| Compound | Forbidden gap (eV) |
|---|---|
| TlTaS3 | 0.78 |
| Sr2FeGe2S6O | 2.24 |
| Cs2InP2S7 | 3.24 |
| Cu1.85Zn0.66Cd0.44SnS4.1 | 1.41 |
| Sr2F2Bi0.667S2 | 1.85 |
| HfS1.66Se0.34 | 1.73 |